The valence and conduction bands of Pb0.97Ge0.03Se are separated by 0.25 eV. Cu₂MnGeS₄ ($E_g$ = 2.21 eV) is a semiconductor. Another example is Na₂In₂GeS₆, with a band gap of about 3.17 eV. The band gap of Cu2.03Zn1.04Ge0.66Si0.31Se4 (1.47 eV) is narrower than that of Ca₂Ge₇O₁₆ (5.5 eV). How wide is the band gap in Mg2Ge0.6Si0.4? It's 0.75 eV.